LaGe
Band gap: 0 eV

Ag0.5Ga0.5Ge0.5Se2
Band gap: 1.86 eV

CoGeY
Band gap: 0 eV

Ag₂GeO₃
Band gap: 1.8 eV

AgLa₃GeS₇
Band gap: 2.5 eV

Cu₂BaGeS₄
Band gap: 2.49 eV